{"formula": "CdSe (P63mc): Exciton deformation potential C2 of wurtzite CdSe: the shift common to the A, B and C exciton energies per unit in-plane strain sum (exx+eyy) at fixed c, tension positive, leaving out the crystal-field term C4 that adds to it for the A exciton", "source": "lab-measured", "value [eV per unit strain]": -3.7}